Going from ZnGa2Te4 to Ga0.4In1.6Se3, the band gap rises from 1.35 eV to 2.04 eV.